Some typical values of the energy gap are 4.01 eV for K₂SbF₂Cl₃, 1.6 eV for caesium antimonide (Cs₃Sb), 0 eV for LaAgSb₂ and 0.23 eV for Ga0.2In0.8Sb.